| Crystal | Band gap (eV) |
|---|---|
| Y₂I₂C₂ | 0 |
| Rh₃Y₇ | 0 |
| SrY₂S₄ | 3.1 |
| Y₃Si₅N₉O | 4.0 |
| YVSe₂O₈ | 2.7 |
| yttrium (Y) | 0 |
| Ir₃Si₅Y₂ | 0 |
| YMg₂Cu₉ | 0 |
| yttrium oxide fluoride | 7.2 |
| Y₄GaSbS₉ | 2.06 |